With a band gap of around 1.55 eV, cadmium silicon diarsenide (CdSiAs2) is a semiconductor.

Consider AgCdAsS3, which has a band gap of about 2.2 eV.

The conduction band of Na0.35K0.65AsSe2 lies about 2.01 eV above its valence band.

Arsenic triiodide (AsI3) is characterized by a band gap of around 2.08 eV.